RhTh has a gap of 0 eV. It is a metal. The gap in Th3N4 amounts to around 1.7 eV.